The energy gap of NdOs4Sb12 is 0 eV, as it is metallic.

Another example is Ag3SbS3, with an energy gap of 1.8 eV.

Ce4Sb3 is a metal (E_g = 0 eV).

For SrFe4Sb12, the energy gap is zero.

La3Sb4Au3 is characterized by an energy gap of about 0.15 eV.

KSbS2's energy gap is 1.67 eV.